Experimental results

Experiments find that K2CoH4Se2O10 (P-1) has a unit cell of 12.5 Å³ per atom.

Experiments find that Er7Ni2Te2 (Imm2, 110 K) has a unit cell of a = 3.84 Å, b = 15.35 Å, c = 9.44 Å, 25.3 Å³ per atom.

Experiments find that Ca5NbN5 (C2/m) has a unit cell of a = 11.92 Å, b = 6.88 Å, c = 8.94 Å.

Experiment gives YPO4 (I41/amd) a unit cell of a = 6.88 Å, c = 6.02 Å.

Experiments find that ZnPd2 (Pnma) has a unit cell of a = 5.35 Å, b = 4.14 Å, c = 7.65 Å.

Experiment gives Sr2WO5 (Pna21) a unit cell of a = 7.25 Å, b = 10.89 Å, c = 5.54 Å.

Experiments find that La2Ni5B4 (C2/m) has a unit cell of a = 9.79 Å, b = 5.16 Å.

Experiment gives NaH2Pd3 (Cmmm, powder) a unit cell of a = 5.65 Å, b = 8.59 Å, c = 2.82 Å.

Experiments find that Fe0.75Co0.25Ga3 (P42/mnm) has a unit cell of a = 6.26 Å, c = 6.53 Å.

Experiment gives YTl3 (Pm-3m) a unit cell of a = 4.68 Å, 25.7 Å³ per atom.

Experiments find that Cs3Cu2Cl5 (Pnma) has a unit cell of a = 9.18 Å, b = 10.51 Å, c = 13.14 Å, 31.7 Å³ per atom.

Experiment gives C2H6N10O2 (P-1, 298 K) a unit cell of a = 4.75 Å, b = 5.91 Å, c = 6.7 Å.

Experiments find that Ba3Ta2CdO9 (P-3m1, powder) has a unit cell of a = 5.88 Å, c = 7.21 Å.

Experiment gives Ba0.95Eu0.05TiO3 (P4mm, doped, tetragonal perovskite, 300 K) a unit cell of a = 4 Å, c = 4.02 Å.

Experiment gives PtSn4 (Ccce, 298 K) a unit cell of a = 6.42 Å.

Experiment gives C9H8ClNO5 (P-1, 136 K) a unit cell of 10.5 Å³ per atom.

Experiments find that UTeO5 (Pca21) has a unit cell of a = 10.16 Å, b = 5.36 Å, c = 7.86 Å, 15.3 Å³ per atom.

Experiments find that SiB2Mo5 (I4/mcm) has a unit cell of a = 6.01 Å, c = 11.05 Å, 12.5 Å³ per atom.

Experiments find that H4CN2O (P-421m, 100 K) has a unit cell of a = 5.58 Å, c = 4.69 Å, 9.1 Å³ per atom.

Experiments find that AlP3N3Br3Cl6 (P21/m, 100 K) has a unit cell of 25.0 Å³ per atom.

Experiment gives BaNiS2 (P4/nmm, tetragonal layered, edge-sharing NiS5 pyramids) a unit cell of a = 4.44 Å, c = 8.9 Å.

Experiments find that MnNi (Pm-3m) has a unit cell of a = 2.98 Å, 13.2 Å³ per atom.

Experiment gives C5H5BrO (Cc, 295 K) a unit cell of 11.8 Å³ per atom.

Experiment gives In5AgSe8 (P-42m) a unit cell of a = 5.79 Å, c = 11.62 Å, 27.9 Å³ per atom.